Laboratory data

[lab-measured] CdTe (F-43m, film, 5 K): Band gap at 5 K (high-energy edge of the photoluminescence) of a (001) CdTe/ZnTe superlattice with unequal layers, 31 Å CdTe and 23 Å ZnTe, about 10 Cd planes and 8 Zn planes per period: value = 1.81 eV
[lab-measured] ZrO2 (Fm-3m, nanostructure): Energy barrier (+/- 0.02 eV) for isolated interstitial hydrogen, measured with its light analogue muonium, to pass from the neutral atom-like interstitial site to the lower-energy oxygen-bound configuration in yttria-stabilized zirconia; not a formation energy or a level in the gap: value = 0.12 eV
[lab-measured] Si (Fd-3m): Activation energy for diffusion of Cd in Si, taken as a sign that Cd is substitutional (an Arrhenius energy of diffusion, not an enthalpy of solution): value = 3.9 eV
[lab-measured] Ga2O3 (R-3c, polycrystal, 295 K): Approximate photon energy of the sub-gap d-d absorption band 6A1g(6S) to 4T2g(4G) of octahedral Fe3+ in corundum Ga2O3 with 5 to 20% of the Ga replaced by Fe; an excitation within the ion, which moves to lower energy as Fe is added: value = 1.8 eV
[lab-measured] ScN (Fm-3m, film, 130 nm): Height of the Fermi level above the valence-band edge in n-type ScN after carbon-ion implantation (about 5e15 cm-2), lowered from 1.08 eV in the unimplanted film. The authors ascribe the drop to carbon acceptors on N sites compensating oxygen donors; it is neither the band gap nor the acceptor level: value = 0.85 eV
[lab-measured] GaAs (F-43m, film): Allowed direct gap (valence-band top to the Gamma-derived conduction state, above the minimum gap) of the (GaAs)2/(AlAs)2 (001) superlattice (n = 2): value = 2.19 eV
[lab-measured] AgBr (Fm-3m): Photon energy at the maximum of the phonon-assisted luminescence of excitons bound to single iodine atoms on Br sites in dilute AgBr:I (an emission band below the host's gap, not the zero-phonon line): value = 2.51 eV
[lab-measured] SnS2 (P-3m1, CdI2-type layered, 20 K): bowing of direct excitonic transition energy across SnS2-xSex: value = 0.6 eV